Another example is Bi2O2NCN, with a band gap of 1.8 eV. What is the band gap of Li3Bi? It is around 0.7 eV. The valence and conduction bands of BiRhO3 are separated by about 1.3 eV. KBiSe2 (alloy) is known to have a band gap of 0.84 eV. The valence and conduction bands of Bi2S3 are separated by 1.3 eV. BiTaO4 has a 2.7 eV band gap.